Experimental results

CdC5N10H4 (P-1, 298 K) | lab-measured | unit cell 11.78 Å³ per atom
Sb2H24C6N3Cl9 (Pc) | lab-measured | unit cell 13.48 Å³ per atom
PrSeF (P4/nmm) | lab-measured | unit cell a = 4.053 Å, c = 7.13 Å
RbAg3Te2 (C2/m) | lab-measured | unit cell a = 17.546 Å, b = 4.617 Å, c = 9.165 Å
Sr2RhTaO6 (I4/m, powder) | lab-measured | unit cell a = 5.614 Å
PbSO4 (Pnma, powder) | lab-measured | unit cell c = 6.958 Å
Cs4CdNi3F12 (R-3m) | lab-measured | unit cell a = 6.21 Å, c = 30 Å, 16.70 Å³ per atom
KB5.67 (Pm-3m) | lab-measured | unit cell a = 4.222 Å
Nd2Hf2O7 (Fd-3m, polycrystal, 295 K) | lab-measured | unit cell a = 10.646 Å
La2Ni7 (P63/mmc) | lab-measured | unit cell a = 5.058 Å, c = 24.71 Å, 15.21 Å³ per atom
Cu3Sb0.3Sn0.7S4 (I-42m) | lab-measured | unit cell a = 5.376 Å, c = 10.738 Å
EuC6O7N10H14Cl (P-1, 291 K) | lab-measured | unit cell 10.43 Å³ per atom